Values from experiment

According to lab measurements, Pr2InGe2 (P4/mbm) has a unit cell of a = 7.53 Å, c = 4.35 Å, 24.7 Å³ per atom.
According to lab measurements, Ce4RuMg (F-43m, powder) has a unit cell of a = 14.08 Å.
According to lab measurements, Na2Si2O5 (P21/c) has a unit cell of 13.1 Å³ per atom.
According to lab measurements, Mn0.7Ni0.3ZrF6 (Fm-3m, 300 K) has a unit cell of a = 8.12 Å.
According to lab measurements, La4CdPd (F-43m, powder) has a unit cell of a = 14.46 Å.
In the laboratory, Mn (P4132, powder) shows a unit cell of a = 6.32 Å.
In the laboratory, NaSmP2S6 (P21/c) shows a unit cell of 21.8 Å³ per atom.
In the laboratory, Na2NiScF7 (Imma, powder) shows a unit cell of a = 7.31 Å, b = 10.33 Å, c = 7.48 Å.
In the laboratory, Cd2SiO4 (Fddd) shows a unit cell of b = 9.8 Å.
In the laboratory, DyNiSi3 (Cmmm, powder) shows a unit cell of a = 3.92 Å, b = 20.95 Å, c = 3.95 Å.
According to lab measurements, Fe0.329Co0.667Al0.004 (Im-3m, 295 K) has a unit cell of a = 2.84 Å.
In the laboratory, LuNiBi (F-43m, half-Heusler (MgAgAs type)) shows a unit cell of a = 6.34 Å.
According to lab measurements, C8H6BrCl3O (P-1, 293 K) has a unit cell of 13.9 Å³ per atom.
According to lab measurements, GaH5C5I3N (P-1, 123 K) has a unit cell of 18.8 Å³ per atom.
According to lab measurements, V0.4Ti0.15Cr0.15Nb0.15Ta0.15Se2 (P-3m1) has a unit cell of a = 3.47 Å, c = 6.05 Å.
According to lab measurements, ZrSiO4 (I41/amd) has a unit cell of a = 6.61 Å, c = 5.98 Å, 10.9 Å³ per atom.